What is the band gap of lutetium mononitride? It is about 1.6 eV. Take the band gap of lutetium phosphate (LuPO4) to be approximately 8.27 eV. Lutetium bismuthide is a metallic conductor, and has no band gap. Another example is lithium orthophosphate (Li3PO4), with a band gap of 8.0 eV. For LiPd2Ge, the band gap is zero. LBO (LiB3O5) is an insulator with a band gap of approximately 7.78 eV. The band gap of Cs2LiVO4 is around 3.7 eV. For Li4CdSn2S7, the band gap is approximately 2.59 eV. Li0.016Ni0.984O is a wide-gap material whose band gap is 3.85 eV. Take the band gap of Li3GaP2 to be 2.18 eV.